Table 8. Bandgap of some solids
Material	$E_g$ (eV)
Sr0.5Rb0.5BiO3	0
RbCdCO3F	5.35